Laboratory data

TiFe0.8Al0.2 (Pm-3m) by measurement -> unit cell a = 3.015 Å
C20H17ClN2O4 (P1, 296 K) by measurement -> unit cell a = 5.711 Å, b = 9.011 Å, c = 9.451 Å